Zn(OH)F (Eg = 3.6 eV) is a wide-gap material.

The band gap in Zn4B6O12Se amounts to 4.42 eV.